Cu0.11Li0.89GaO2
Energy gap: 3.0 eV

ThTeO
Energy gap: 1.45 eV